Another example is PbVO3Cl, with a band gap of 2.25 eV. TlHgCl3 ($E_g$ = 2.74 eV) is a semiconductor. CsSnCl3 is a semiconductor with a band gap of around 2.8 eV. It takes about 7.5 eV to lift an electron across the band gap of SrCl2. CuBiSCl2 is a semiconductor whose band gap is approximately 1.44 eV. How wide is the band gap in Cs2NaFeCl6? It's 2.07 eV. AgCl ($E_g$ = 3.2 eV) is a wide-gap material. Ca2FeClO3 is a semiconductor. Its band gap is 2.19 eV. How wide is the band gap in Nd3WO6Cl3? It's about 3.66 eV. $E_g$(Bi4ClI3O4) = 1.81 eV.